When SrCrO4 (P21/c, by nuclear magnetic resonance, for Sr) is measured, the field gradient asymmetry is 0.33.